Measured properties

| compound | Young's modulus [GPa], experimental |
|---|---|
| Ni3Sn4 (C2/m, film, 420 nm) | 134 |